Band gap
- LiTa3(Bi2O7)2: 3.5 eV
- Ba1.25Sr0.75ZnWO6: 3.34 eV
- lead(II) chromate: 2.3 eV
- Sr3Sc2Cu2Se2O5: 2.9 eV